Sr1.3Pb0.7GeSe4 is a semiconductor with a band gap of 1.65 eV. Gallium(II) selenide (GaSe) is a semiconductor with a band gap of 2.05 eV. Cu1.95Zn1.1Sn0.96Se4 is a semiconductor with a band gap of 1.01 eV. The band gap in Li2MgSnSe4 amounts to 2.62 eV. K2ZnSn2Se6's band gap is 1.71 eV. For Cu2BaSnSe3S, $E_g$ = 1.55 eV. Cu2CdGeS0.8Se3.2 exhibits a band gap of around 1.45 eV. Ga2Se0.3Te2.7 and RhSeCl have band gaps of 1.15 and 1.4 eV, respectively. The valence and conduction bands of nickel phosphorus triselenide (NiPSe3) are separated by around 1.2 eV.